Table 4. Band gap of some solids
Material	E_g (eV)
EuCdGeS₄	2.5
CdDy₂S₄	2.5
Li₂CdSnSe₄	2.2
Cd₄SiS₆	2.75
Cu₂CdSnSe₄	0.94
K₂Cd(SeO₃)₂	4.77